Reported measurements

SiC (R3m, 21-layer polytype, at 584 nm) | measured | birefringence 0.0382
CdGeP2 (I-42d, at 2100 nm, optically positive) | measured | birefringence 0.0135
Mg2.74Fe0.15Al0.16Si1.94H3.95O9 (P31m, at 589 nm, optically negative) | measured | birefringence 0.008
CdAs2 (I4122, at 10000 nm, optically positive) | measured | birefringence 0.3
SiC (P63mc, 4-layer polytype, at 584 nm) | measured | birefringence 0.0543